{"formula": "SrWO4 (I41/a, to the fergusonite structure, at room temperature, by x-ray diffraction, on a powder)", "source": "experimental", "transition pressure [GPa]": 9.9}
{"formula": "AgTe4Au (P2/c, roughly, to a monoclinic P2/m structure, at 300 K, by x-ray diffraction under pressure, on a natural single crystal)", "source": "experimental", "transition pressure [GPa]": 5}
{"formula": "Mn2O3 (Ia-3, roughly, to an orthorhombic Cmcm phase, at room temperature, by synchrotron x-ray diffraction)", "source": "experimental", "transition pressure [GPa]": 18.5}
{"formula": "PbMoO4 (I41/a, to the monoclinic M-fergusonite structure, at room temperature, by x-ray diffraction, on a powder)", "source": "experimental", "transition pressure [GPa]": 10.7}
{"formula": "ZnTe (F-43m, roughly, to the cinnabar type)", "source": "experimental", "transition pressure [GPa]": 9.5}
{"formula": "GaSe (P-6m2, roughly, to the rock-salt structure, at room temperature, by synchrotron x-ray diffraction, on a bulk sample grown by the Bridgman method)", "source": "experimental", "transition pressure [GPa]": 22}